Laboratory data

formula, source, unit cell
YHO (Fm-3m), experimental, a = 5.302 Å
Sr2Zn3As2O2 (I4/mmm), experimental, c = 18.918 Å
"TiO2 (I41/amd, powder)", experimental, "a = 3.791 Å, c = 9.523 Å"
"KC8 (Fddd, face-centred orthorhombic stage-1 KC8)", experimental, a = 4.96 Å